Experimental results

Researchers measured CHO2N4 (Pbca, 153 K) and found that its unit cell is a = 7.87 Å, b = 9.473 Å, c = 9.404 Å, 10.95 Å³ per atom. Researchers measured Ni3C (R-3c, film) and found that its unit cell is a = 4.553 Å, c = 12.92 Å. Researchers measured Al3Sc (Pm-3m, L12 ordered cubic, 300 K) and found that its unit cell is a = 4.103 Å. When Ti2V3 (Im-3m) is measured, the unit cell is a = 3.141 Å. Researchers measured SmFe10Mo2 (I4/mmm) and found that its unit cell is a = 8.587 Å, c = 4.798 Å. Researchers measured FeNi (Fm-3m) and found that its unit cell is a = 3.583 Å. When SmNi3Ge3 (I4/mmm) is measured, the unit cell is a = 4.066 Å, c = 25.137 Å, 14.84 Å³ per atom. Researchers measured Nb2N3 (Pnma) and found that its unit cell is a = 8.206 Å, b = 2.984 Å, c = 8.133 Å. When EuClO (P4/nmm) is measured, the unit cell is a = 3.965 Å, c = 6.695 Å. Researchers measured Yb2Ga10Ru3 (P4/mbm, 293 K) and found that its unit cell is a = 8.819 Å, c = 6.325 Å, 16.40 Å³ per atom. Researchers measured BaV2Ni2O8 (R-3) and found that its unit cell is a = 5.029 Å, c = 22.345 Å, 12.55 Å³ per atom. Researchers measured TaCl4 (C2/m) and found that its unit cell is 24.57 Å³ per atom. When AlTlSe2 (I4/mcm) is measured, the unit cell is a = 8.131 Å, c = 6.325 Å. When SbH14C5N2Cl5 (P212121, 293 K) is measured, the unit cell is a = 7.745 Å, b = 10.773 Å, c = 16.318 Å, 12.61 Å³ per atom. Researchers measured Sm2GaB13H10C4O29 (C2/c, 293 K) and found that its unit cell is 11.75 Å³ per atom. When CaPH5O6 (Cc, 30 K) is measured, the unit cell is 9.34 Å³ per atom. Researchers measured BaSe2 (C2/c) and found that its unit cell is 33.10 Å³ per atom. Researchers measured YNiIn0.77Al0.23 (P-62m) and found that its unit cell is a = 7.389 Å. When LiBH4O4 (Pbca, 120 K) is measured, the unit cell is a = 7.936 Å, b = 8.522 Å, c = 9.176 Å, 7.76 Å³ per atom. When MnPH11C4NO7 (P21/c, 273 K) is measured, the unit cell is 8.44 Å³ per atom. Researchers measured SiN2 (Pa-3) and found that its unit cell is a = 4.437 Å. Researchers measured Mg0.5Fe0.5Sb2O4F0.31 (P42/mbc, schafarzikite-type, fluorine in channels, 300 K) and found that its unit cell is a = 8.454 Å, c = 5.945 Å. Researchers measured C3H6O4N (P-1, 120 K) and found that its unit cell is 8.99 Å³ per atom. When GeSe (Pnma, powder, orthorhombic Pnma, Pnma setting, 300 K) is measured, the unit cell is a = 10.828 Å, b = 3.834 Å, c = 4.382 Å.